Reported measurements

formula	unit cell (lab-measured)
CeNiGe3 (Cmmm, powder, SmNiGe3-type orthorhombic, 5.5 K)	a = 21.738 Å, b = 4.117 Å
H16C12N4Cl2O5 (P-1, 180 K)	9.92 Å³ per atom
H11C6NO2 (Pccn, 297 K)	a = 5.148 Å, b = 15.998 Å, c = 8.821 Å, 9.08 Å³ per atom
Cu2NiSnSe4 (I-4, nanostructure)	a = 5.69 Å, c = 11.4 Å
C2H3 (P-1, 125 K)	8.02 Å³ per atom
TlSbP2Se6 (P21, powder, 293 K)	a = 6.843 Å
EuLiSb (Pnma, 200 K)	a = 7.915 Å, b = 4.78 Å, c = 8.367 Å
CeVSb3 (Pbcm)	a = 13.172 Å, b = 6.242 Å, c = 6.033 Å
Sr2GaNbO6 (I4/m, powder)	c = 7.896 Å
Co0.5Zn0.5O (Fm-3m)	a = 4.275 Å
MgNi3C0.907 (Pm-3m, 295 K)	a = 3.801 Å
TlTmSe2 (R-3m, powder)	c = 23.148 Å
Nb2O5 (P2/m, powder, 298 K)	a = 21.08 Å, b = 3.83 Å, c = 19.33 Å
Ni3C (R-3c, film)	a = 4.553 Å, c = 12.92 Å
Co2MnSi (Fm-3m, L2_1 Heusler)	a = 5.654 Å
C10H7Br3N2O (P-1, 93 K)	12.64 Å³ per atom